PrFe₄As₁₂ is a metallic conductor, and has no gap. PrLuSe₃ (Eg = 1.56 eV) is a semiconductor. What is the gap of PrScO₃? It is 4.74 eV. Pm is metallic, so its gap is 0 eV.